| Material | Eg (eV) |
|---|---|
| Pb₂V₂Se₂O₁₁ | 2.39 |
| W₃Re | 0 |
| Cs2WO1.3Cl4.7 | 1.35 |
| tungsten | 0 |